iron monosulfide (FeS)
Bandgap: 0.1 eV

Pb14As6S23
Bandgap: 1.38 eV

germanium disulphide (GeS2)
Bandgap: 3.4 eV

zirconium disulfide
Bandgap: 1.68 eV

EuCu2SiS4
Bandgap: 2.36 eV

Zr2SC
Bandgap: 0 eV

Zr0.8Ti0.2S3
Bandgap: 1.65 eV

RuAsS
Bandgap: 1.2 eV

Pb3.0SBr1.2I2.8
Bandgap: 2.26 eV

RbEuAsS3
Bandgap: 2.0 eV